GaInP2 and magnesium germanium phosphide have bandgaps of 1.9 and 2.0 eV, respectively.

BaSn(PO4)2 possesses a bandgap of 3.65 eV.

Going from FePSe3 to Rb6(PS5)(P2S10), the bandgap rises from 1.3 eV to 2.3 eV.

It takes approximately 2.75 eV to lift an electron across the bandgap of Li3AlP2.

Trinickel phosphide (Ni3P) is metallic, so its bandgap is 0 eV.

The bandgap of Rb3Ti3P5O20 is about 3.54 eV.

Consider boron phosphide, which has a bandgap of 2.0 eV.

Ca2CdP2 ($E_g$ = 1.98 eV) is a semiconductor.